| Compound | E_g (eV) |
|---|---|
| Pd₅Te | 0 |
| LiGaTe₂ | 2.31 |
| K₆CdTe₄ | 2.51 |
| Cs₂Cd₃Te₄ | 2.45 |
| Cd₅Te₄Se | 1.43 |
| LiInTe₂ | 1.5 |
| TlFeTe₂ | 0.42 |
| BaBiTe₃ | 0.26 |
| PdSbTe | 0 |
| TiTe₂ | 0 |